KBe2BO3F2 is an insulator. Its bandgap is 8.43 eV.

What is the bandgap of RuO2? It has none, as it is a metal.

$E_g$(BaZn(TeO3)Cl2) = 4.48 eV.

The accepted value for the bandgap of Zn2InGaO5 is about 3.23 eV.

Ti0.9375V0.0625O2 ($E_g$ = 2.91 eV) is a semiconductor.

What is the bandgap of CdO? It is 0.84 eV.

For U3F12(H2O), the bandgap is around 3.8 eV.

BiCuTeO is a narrow-gap material whose bandgap is 0.4 eV.

In(OH)3 ($E_g$ = 5.15 eV) is an insulator.

The conduction band of BiMn2O5 lies approximately 1.2 eV above its valence band.